Experimental results

composition, source, unit cell
"FeP2NO7 (P21/c, 298 K)", lab-measured, 13.60 Å³ per atom